Some typical values of the band-gap energy are 2.78 eV for Cd2BiVO6 and 1.0 eV for LaOBiS2.